What is the bandgap of bismuth titanate (Bi4Ti3O12)? It is 3.1 eV.

Eg(CsAl0.33W1.67O6) = 3.5 eV.

Sr4Sc2O6Ni2P2 is a metal (Eg = 0 eV).

What is the bandgap of BaFe2(PO4)2? It is about 1.5 eV.